| Material | Gap (eV) |
|---|---|
| Ta2PdSe6 | 0 |
| copper germanium selenide | 0.78 |
| Pb2TiOF(SeO3)2Cl | 3.34 |
| Cu2I2Se6 | 1.95 |
| PdSSe | 0.65 |
| Sm4Se3O4 | 1.9 |